The accepted value for the band gap of TmSbPd is about 0.09 eV.

Thulium has no band gap: it is a metal.

Consider dithulium trisulfide, which has a band gap of about 2.43 eV.

Thulia (Tm2O3)'s band gap is around 5.4 eV.